TlBiP2Se6's band gap is about 1.23 eV.

Take the band gap of GdPdBi to be 0.08 eV.

Cs3Bi0.8Sb1.2Br9 has a wider band gap (2.45 eV) than Eu(MgBi)2 (0.3 eV).